thorium monosulphide
Band-gap energy: 0 eV

HfS1.81Te0.19
Band-gap energy: 0.88 eV